| Compound | Eg (eV) |
|---|---|
| HfS1.66Se0.34 | 1.73 |
| Ag₆PS₅Br | 1.95 |
| Nd₄(GeS₄)₃ | 2.62 |
| indium sulfide (In₂S₃) | 2.0 |
| manganese phosphorus trisulfide (MnPS₃) | 3.0 |
| diboron trisulfide | 3.7 |
| Ce₂SiS₅ | 2.34 |
| mercuric sulfide | 2.0 |
| ZrSSe | 1.46 |
| thallium tetrathiophosphate | 2.2 |